Values from experiment

Cu2Ga0.05Ge0.95Se3 (Imm2, 295 K) | experimental | longitudinal speed of sound 3.5 km/s
SrCl2 (Fm-3m, 195 K) | experimental | longitudinal speed of sound 4.3 km/s
Sn (I41/amd, polycrystal, 295 K) | experimental | longitudinal speed of sound 3.3 km/s
TiCoSb (F-43m, ceramic, half-Heusler) | experimental | longitudinal speed of sound 5.7 km/s